Band gap
- Cd0.56Mg0.44Se: 2.7 eV
- AgMg₃: 0 eV